The energy gap of Bi2Sn2O7 is about 2.75 eV. Sr(RuO3)2 is known to have an energy gap of 0.4 eV. Consider ZnBi2O6, which has an energy gap of approximately 1.8 eV. For BiMnVO5, Eg = 1.8 eV.